Reported measurements

## SnSe (Fm-3m, film): Linear slope of the cubic lattice constant of rock-salt (Sn,Pb)Se with Pb fraction: the cell expands as Pb replaces Sn (positive = expansion), reaching 6.1240 A at PbSe. Empirical calibration for Pb-rich alloys, applied here at 70-75% Pb
Experimental results
value: 0.1246 A per unit Pb fraction